Table 3. Band gap of some solids
Material	E_g (eV)
Zn4In2S7	2.79
strontium indium oxide	3.6